Table 5. Bandgap of some solids
Material	E_g (eV)
GaTe0.6Se0.4	1.78
Tl2GeTe5	0.17